Experimental results

- Fe (Im-3m, film, (110) face): Thickness of an uncovered Fe(110) film on W(110) at which the in-plane magnetisation begins to turn from [1-10] (thinner films) to the bulk easy axis [001] (thicker films): value (measured) 51.6 A